The band gap of Mg2PN3 is around 5.0 eV.

MgSiAs2 is known to have a band gap of about 1.83 eV.

For MgTe, $E_g$ = 3.5 eV.

MgYb2S4 possesses a band gap of around 2.5 eV.

MgCu2 is metallic, so its band gap is 0 eV.

AgMg3 is metallic, so its band gap is 0 eV.